Lu3NbO7
Energy gap: 3.8 eV

antimony tetroxide (SbO2)
Energy gap: 3.26 eV

YTiO3
Energy gap: 1.0 eV

dodecacalcium hepta-aluminate (Ca12Al14O33)
Energy gap: 7.0 eV